Values from experiment

According to lab measurements, Li2O4SiSr (P3121) has a Eu2+ Stokes shift of 0.26 eV.
According to lab measurements, Ba2MgSi2O7 (C2/c, from compiled spectroscopic data) has a Eu2+ Stokes shift of 0.37 eV.